Consider Zn0.12Mn0.88Ga2Se4, which has a band gap of 2.65 eV.

The band gap of AgMnO2 is about 1.43 eV.